PbTe0.5Se0.35S0.15
Band gap: 0.33 eV

PtS₂
Band gap: 0.95 eV